Cs2AgF4 is known to have a forbidden gap of about 2.2 eV. AgIn5Te8 (alloy) possesses a forbidden gap of 0.99 eV. The valence and conduction bands of AgBiI4 are separated by 1.72 eV. The conduction band of FeAgO2 lies approximately 1.82 eV above its valence band.